Measured properties

[lab-measured] NbTa (Im-3m, McMillan): electron–phonon coupling constant = 0.78
[lab-measured] ThIr3 (R-3m, ceramic, rhombohedral PuNi3 type, McMillan): electron–phonon coupling constant = 0.74
[lab-measured] Nb6Ti (Im-3m, McMillan): electron–phonon coupling constant = 0.83
[lab-measured] Ta0.25Mo0.75B2 (P6/mmm, McMillan): electron–phonon coupling constant = 0.485
[lab-measured] Al (Fm-3m, tunnelling): electron–phonon coupling constant = 0.42
[lab-measured] Ta4Pd3Te16 (C2/m, McMillan): electron–phonon coupling constant = 0.77
[lab-measured] HfTa4 (Im-3m, McMillan): electron–phonon coupling constant = 0.82
[lab-measured] HfNbZr (Im-3m, McMillan): electron–phonon coupling constant = 0.899
[lab-measured] CuTe2 (Pa-3, McMillan): electron–phonon coupling constant = 0.5
[lab-measured] V0.31Nb0.69 (Im-3m, McMillan): electron–phonon coupling constant = 0.646
[lab-measured] SrGa0.4Al0.6Ge (P6/mmm, McMillan): electron–phonon coupling constant = 0.59
[lab-measured] SrAlGe (P-6m2, polycrystal, McMillan): electron–phonon coupling constant = 0.8